InRh2U2 is metallic, so its band gap is 0 eV. PrB2Rh2C has a band gap of 0 eV. It is a metal.